For Ce₃Pt₃Sb₄, the band gap is approximately 0.08 eV. LaPt₂ is metallic, so its band gap is 0 eV. GaPt has a band gap of 0 eV. It is a metal. SrPtGe₃ is metallic, so its band gap is 0 eV.